What is the band gap of InGaS3? It is around 2.73 eV.

Tl4Sn5S12 possesses a band gap of 1.51 eV.